B4LuRu4
Bandgap: 0 eV

Co2B
Bandgap: 0 eV

TaB2
Bandgap: 0 eV

B6P
Bandgap: 3.3 eV

Pb2BO3Br
Bandgap: 3.33 eV

Re7B3
Bandgap: 0 eV

CuB2O4
Bandgap: 4.0 eV

V3B2
Bandgap: 0 eV

Ru7B3
Bandgap: 0 eV

NbRuB
Bandgap: 0 eV